What is the gap of Ba2Bi3? It has none, as it is a metal. How wide is the gap in Sr3BiN? It's around 0.89 eV. NaBi(WO4)2's gap is 3.47 eV. Bi3Sr is metallic, so its gap is 0 eV.